SrCaTa2(NO2)2 is known to have a band gap of approximately 2.35 eV. Consider SrCd2P2, which has a band gap of 1.29 eV. The band gap in SrB4O7 amounts to 10.33 eV. The valence and conduction bands of KSrPS4 are separated by 3.92 eV. Eg(Li2SrTa2O7) = 3.9 eV. Sr2GaO3CuS exhibits a band gap of about 2.43 eV.